TiB2 (P6/mmm, film): Shift of the TiB2 X-ray diffraction peaks to higher angle (positive = smaller lattice spacings) when W replaces 42% of the Ti in a sputtered film, relative to a W-free film; the boron-to-metal ratio also falls from 2.8 to 1.8, and no correction for film stress is reported | measured | value 0.27 degrees of 2-theta (Cu K-alpha)